ThNi2Al3
Band gap: 0 eV

Cu0.8Ni0.2
Band gap: 0 eV

NiNb3S6
Band gap: 0 eV

La2NiGe3
Band gap: 0 eV

Y2Ni7
Band gap: 0 eV

Ca2NiOsO6
Band gap: 0.33 eV